The bandgap of Pr2TeO2 is about 2.6 eV. Ditellurium bromide exhibits a bandgap of approximately 0.6 eV. KCu4S2Te has no bandgap: it is a metal. Bismuth tellurochloride possesses a bandgap of approximately 0.7 eV.